Band gap
- AgCNO: 4.0 eV
- AgBr0.75I0.25: 2.45 eV
- Ag2O: 1.2 eV
- AgBr: 2.6 eV
- Ag2CdSiS4: 2.56 eV
- Al2Ag2Bi2S3Cl8: 2.2 eV
- AgY: 0 eV
- Ag2SnSe3: 0.81 eV
- Al6Re: 0 eV
- URuAl: 0 eV